Band gap
- BaGe₇P₁₂: 1.6 eV
- Ag₂BaGeSe₄: 1.57 eV
- Ba₂TeO: 2.93 eV
- BaCu2Ge0.3Sn0.7Se4: 1.57 eV
- Ba3Sc1.5In0.5O5Cu2S2: 2.8 eV
- Sr0.98Ba0.02SnO3: 3.97 eV